| Material | Band gap (eV) |
|---|---|
| K2BaP2S6 | 4.1 |
| Si4P4Ru | 1.9 |
| Zn3(PS4)2 | 3.3 |
| In3As1.989P1.011 | 0.7 |
| Rb2InP2S7 | 3.23 |
| ScV0.3P0.7O4 | 3.94 |
| Nb2P5 | 0 |
| SrP2 | 1.3 |
| LaORuP | 0 |
| BaPS3 | 4.3 |